[measured] LuCrO3 (Pnma, powder): Pressure slope (linear fit) of the Raman frequency of the Ag(1) Cr-O antistretching mode of LuCrO3, hydrostatic pressure up to about 20 GPa; positive means the mode stiffens on compression: value = 4.2 cm-1/GPa
[measured] As (Cmce): Pressure slope of the merged Ag1/B2g Raman peak of black arsenic (221.2 and 226.8 cm-1 at zero pressure), between 0.38 and 4.09 GPa at room temperature; positive means the frequency rises under compression. Gray arsenic coexists above 1.51 GPa: value = 3.06 cm-1/GPa
[measured] CdAl2S4 (I-4): Linear pressure coefficient dω/dP at zero pressure (quadratic fit) of the E(TO) Raman mode at 260 cm-1; positive means it stiffens under hydrostatic compression: value = 5.86 cm-1/GPa
[measured] In2Se3 (R3m, powder, 295 K): Linear hydrostatic pressure coefficient dω/dP (positive = stiffens) of the E Raman mode at 89.2 cm-1 in R3m α-In2Se3, up to about 0.9 GPa at room temperature: value = 3.28 cm-1/GPa
[measured] ScVO4 (I41/amd, powder): Pressure coefficient dω/dP of the second T(Eg) translational Raman mode (165.6 cm-1 at ambient pressure) of zircon-type ScVO4, hydrostatic compression to about 8 GPa; negative means the mode softens with pressure: value = -0.05 cm-1/GPa
[measured] C10H8 (P21/c, 295 K): Pressure coefficient dν/dP of the intramolecular Raman mode at 1575.8 cm-1 (ambient); positive = stiffens under hydrostatic pressure: value = 3.3 cm-1/GPa
[measured] LuMnO3 (P63cm, powder, hexagonal, 298 K): E1 IR mode near 332 cm-1: value = 2.9 cm-1/GPa
[measured] LiNbO3 (R3c, ferroelectric): E(TO1), uniaxial compression along y, Z(XX)Z geometry; positive = hardening under compression: value = 3.62 cm-1/GPa
[measured] GaCuO2 (R-3m): Pressure coefficient dω/dP of the Raman-active Eg mode (368 cm-1 at ambient pressure); positive means the mode stiffens under compression: value = 2.78 cm-1/GPa
[measured] C4H10N2O4 (P212121): Rise in wavenumber per GPa of hydrostatic pressure of the 150 cm-1 Raman lattice mode of L-asparagine monohydrate (linear fit below 2.1 GPa, a range that spans transitions reported at about 0.1, 0.6 and 1.3 GPa; positive = stiffening): value = 8.6 cm-1/GPa
[measured] ZrSe2 (P-3m1): Linear pressure coefficient of the A1g Raman mode (195 cm-1 at ambient pressure) of 1T-ZrSe2 under hydrostatic pressure, fitted from 0 to 6.5 GPa; positive means the mode stiffens under compression: value = 3.61 cm-1/GPa
[measured] V4GaS8 (F-43m, 295 K): Shift of the 286 cm-1 A1 Raman mode of cubic GaV4S8 per GPa of hydrostatic pressure (not uniaxial stress); positive means it stiffens on compression: value = 3.6 cm-1/GPa